Mg3Sb1.5Bi0.5 possesses a band gap of 0.28 eV.

Eg(Ti0.95Sb0.05O2) = 3.1 eV.